Measured properties

Fe3Ge (Pm-3m): Ordered magnetic moment per Fe atom in the ferromagnetic (all Fe spins parallel) state of cubic L1_2 Fe3Ge by measurement -> value 2.2 muB per Fe atom